Ba4In8Sb16
Energy gap: 0.1 eV

LaAuSb2
Energy gap: 0 eV

CrSb
Energy gap: 0 eV

Na2KSb
Energy gap: 1.0 eV

Ge2Sb2Te5
Energy gap: 0.5 eV

CaSb2
Energy gap: 0 eV

Mg(SbO3)2
Energy gap: 4.05 eV

Ti3Sb
Energy gap: 0 eV

SbI3(S8)3
Energy gap: 2.52 eV

KHgSb
Energy gap: 0.2 eV